The valence and conduction bands of AgInGeSe₄ are separated by 1.58 eV. Eu₂MnGe₂S₆O exhibits a band gap of 2.34 eV. It takes 0.25 eV to lift an electron across the band gap of Pb0.97Ge0.03Se. Consider PbGeS₃, which has a band gap of 2.57 eV. The accepted value for the band gap of Sr₂CoGe₂S₆O is approximately 2.77 eV. Nb₅Ge₃ is metallic, so its band gap is 0 eV.